Cu2ZnSn0.3Ge0.7S4
Bandgap: 1.98 eV

ZnCe6Si2S14
Bandgap: 1.8 eV

Sr2Ni0.8Zn0.2TeO6
Bandgap: 3.76 eV

Cd0.9Zn0.1Te
Bandgap: 1.57 eV